Cu6PS5Br is characterized by a band gap of around 2.2 eV. BiCuOS0.5Se0.5 has a 0.89 eV band gap. Lithium hexathiohypodiphosphate exhibits a band gap of approximately 3.74 eV. How wide is the band gap in plutonium monosulfide (PuS)? It's approximately 0.24 eV. Mercury(II) sulfate ($E_g$ = 4.13 eV) is a wide-gap material. Thallium pentasulfide exhibits a band gap of around 1.5 eV. The accepted value for the band gap of SrGe2O3S2 is 3.73 eV. LiBa2InS4 has a band gap of approximately 3.05 eV. The conduction band of Cs2SnS14 lies 2.44 eV above its valence band. The band gap in cadmium thioindate amounts to about 2.28 eV.